NaSb (E_g = 0.82 eV) is a semiconductor. For Na2FeH4C5(N2O)3, E_g = 2.45 eV. The conduction band of Na2In2SiS6 lies approximately 3.27 eV above its valence band. For Na2Nb4O11, the energy gap is 3.6 eV. With an energy gap of approximately 3.14 eV, sodium nitrite is a wide-gap material. How wide is the energy gap in Na2ZnSe2? It's 2.9 eV.